Table 2. Energy gap of some solids
Material	$E_g$ (eV)
Sr₂CrNbO₆	2.36
CuCrO₂	3.2
Cr₂S₃	0.9
CrSb₂	0.16